For CaFe₂O₄, $E_g$ = 1.9 eV. CaAl₂S₄ exhibits a band gap of 4.63 eV. How wide is the band gap in Na₂Ca₂(CO₃)₃? It's 6.05 eV. CaAlSiN₃ possesses a band gap of 4.91 eV.